Laboratory data

FeCuH4S2O13 (P21/m) was studied experimentally, and its unit cell equals 11.65 Å³ per atom. As measured, Tb3TaO7 (Cmcm, powder, 295 K) is found to have a unit cell of a = 7.47 Å, b = 10.572 Å, c = 7.514 Å. ZnH6C2SNCl (C2/c, 293 K) was studied experimentally, and its unit cell equals 12.46 Å³ per atom. Ni2Te3O8 (C2/c, powder) was studied experimentally, and its unit cell equals b = 5.199 Å.